[experimental] TbAlNi (P-62m, of the Tb moments, with two different types of ordered moments, by neutron diffraction, at low temperature, for Tb): magnetic order = antiferromagnetic
[experimental] GdSiRu (P4/nmm, of the Gd moments, by magnetic measurements, at low temperature, for Gd): magnetic order = ferromagnetic
[experimental] CeNi2 (Fd-3m, at 4.2 K): magnetic order = none
[experimental] PrCrGe3 (P63/mmc, powder, hexagonal, face-sharing octahedra chains): magnetic order = ferromagnetic
[experimental] MnRhP (P-62m, at 2 K, by neutron diffraction, on a powder): magnetic order = ferromagnetic
[experimental] Nd2Ru2O7 (Fd-3m, with the Nd moments all-in/all-out, at 0.4 K, by neutron diffraction, on a powder, for Nd): magnetic order = antiferromagnetic
[experimental] HoNiC2 (Amm2, of the Ho moments, by neutron diffraction, on a powder, at low temperature, for Ho): magnetic order = antiferromagnetic
[experimental] Er2GeRh3 (R-3m, by magnetisation, at low temperature): magnetic order = ferromagnetic
[experimental] NiBi3 (Pnma, at 0.3 K, by zero-field muon spin relaxation, on single crystals): magnetic order = none
[experimental] MnCaTa2O7 (Pmn21, powder, n=2 Ruddlesden-Popper-type layered perovskite, polar orthorhombic, 1.5 K): magnetic order = antiferromagnetic
[experimental] HoPt2Al3 (Cmmm, orthorhombic YPt2Al3-type): magnetic order = antiferromagnetic
[experimental] CoCr2Se4 (C2/m, by magnetic susceptibility): magnetic order = antiferromagnetic